For URhSi, the gap is zero. SiMo3 is a metal, with no gap. The gap of CeNiSi2 is 0 eV, as it is metallic. Na4MgSi2Se6's gap is approximately 2.85 eV.